As measured, La2MnCoO6 (R-3c, 293 K) is found to have a unit cell of a = 5.502 Å.